| Crystal | E_g (eV) |
|---|---|
| AgBiI4 | 1.72 |
| Cs2TiI6 | 1.02 |
| InTlSnS4 | 1.8 |
| InSb2S4Cl | 1.8 |
| Ba2In2O5 | 2.94 |
| AgInS2 (chalcopyrite) | 1.9 |
| CuGa0.75In0.25Se2 | 1.46 |
| Al0.08In1.92Se3 | 1.8 |
| CaIn2S4 | 1.98 |
| AgIn5Se8 | 1.1 |